Laboratory data

compound & method & formation enthalpy [kJ/mol] \\
\hline
PrGa2 (P6/mmm) & experiment & -207.9 \\
YMg2 (P63/mmc) & experiment & -42.61 \\
CdTe (F-43m, at 298 K, by metal solution calorimetry) & experiment & -101 \\
ScNi (Pm-3m, powder) & experiment & -89.4 \\
AgInTe2 (I-42d, at 298 K, by electromotive force measurements) & experiment & -115 \\
K2S2O8 (P-1, 298 K) & experiment & -1903 \\
TiSi2 (Fddd, powder) & experiment & -170.9 \\
Li3In2 (R-3m, 298 K) & experiment & -130.5 \\
SiPt (Pnma, 298.15 K) & experiment & -120 \\
Ca3Si4 (P63/m, powder, 298 K) & experiment & -284.2 \\
AlSb (F-43m, 298 K) & experiment & -50.4 \\
ErCl3 (C2/m, powder) & experiment & -996.9 \\
BeSO4 (I-4, powder, 298.15 K) & experiment & -1201 \\
SiAs2 (Pbam, 298 K) & experiment & -11.1 \\
Y5Ru2 (C2/c, give or take 0.032, by direct-synthesis calorimetry) & experiment & -191 \\
YIr (Pm-3m, powder) & experiment & -132 \\
K2SiF6 (Fm-3m, 298.15 K) & experiment & -2956 \\
PrClO (P4/nmm, powder) & experiment & -1014 \\
NiTiO3 (R-3, 298 K) & experiment & -1202 \\
SrSiO3 (C2/c, 298 K) & experiment & -1633 \\
NaUO3 (Pnma, 298.15 K) & experiment & -1496 \\
AlCl3H12O6 (R-3c) & experiment & -2692 \\
Ca2Nb2O7 (P21, 298.15 K) & experiment & -3346 \\
KMoF6 (P-4c2, 298 K) & experiment & -2075 \\
Al3Sc (Pm-3m, L12 ordered cubic, 300 K) & experiment & -174 \\
Pb3O4 (P42/mbc, 298 K) & experiment & -718.6 \\
Bi2O2Se (I4/mmm, give or take 0.035, at 298 K, from decomposition pressures) & experiment & -438 \\
CrF2 (P21/c, 298.15 K) & experiment & -780.7 \\
Ag2Te (P21/c) & experiment & -37.22 \\
Li15Si4 (I-43d, by scanning calorimetry of its transformation) & experiment & -436 \\
ZnSb (Pbca, 298 K) & experiment & -15 \\
CuSe (P63/mmc, powder, 298.15 K) & experiment & -39.5 \\